The bandgap is 0 eV for LaCu2Si2, 1.4 eV for La2Co2Se2O3, 4.3 eV for lanthanum orthotellurate, 1.6 eV for LaYbS3, 3.0 eV for LaGaS2O and 0 eV for La3In.